Nb3Si (Pm-3n): Slope dTc/dP of the superconducting transition temperature of A15 Nb3Si under hydrostatic pressure, linear from 0 to 20 kbar (2 GPa); negative means Tc falls as pressure rises by measurement -> value -2.67 1e-5 K/bar